Ru2Sc has no band gap: it is a metal.

GdScS3 is a semiconductor. Its band gap is approximately 2.1 eV.

ScPd2Sn has no band gap: it is a metal.

ScAu is a metallic conductor, and has no band gap.

B4Ru4Sc has no band gap: it is a metal.

With a band gap of about 2.4 eV, Sr3Sc2Ag2Se2O5 is a semiconductor.